| Material | E_g (eV) |
|---|---|
| Cs2InP2S7 | 3.24 |
| TlErP2Se6 | 2.13 |
| LaCo2P2 | 0 |
| Al1.04In0.96P2 | 2.3 |
| lead selenohypodiphosphate | 1.88 |
| silicon diphosphide (SiP2) | 2.0 |